Band gap
- LiNb0.55Ta0.45O3: 3.97 eV
- MnTa3S6: 0 eV
- tantalum mononitride (TaN): 0 eV
- Ta3Rh: 0 eV
- copper tantalum nitride (CuTaN2): 1.5 eV
- Ta3Pb: 0 eV
- bismuth orthotantalate (BiTaO4): 2.7 eV
- TaCuS3: 1.24 eV
- Ta3Al: 0 eV
- SrTa2O6 (orthorhombic): 4.4 eV